The band gap is 5.64 eV for Ba₃Lu₄O₉ and 3.09 eV for barium divanadate.